Bandgap
- AgIn0.95Sn0.05O2: 2.05 eV
- K₂Sn₂S₅: 2.36 eV